SnS possesses a gap of 1.08 eV. What is the gap of CsSnCl₃? It is 2.8 eV. E_g(Cs₂CdSn₃Se₈) = 2.16 eV. Li₂SrSnS₄ exhibits a gap of approximately 3.1 eV. The gap of Ca₃Rh₄Sn₁₃ is 0 eV, as it is metallic. E_g(Sn₃Se₅S) = 1.41 eV.